For LaGaO₃, the band gap is 4.4 eV. Li0.031Ni0.969O has a 3.84 eV band gap.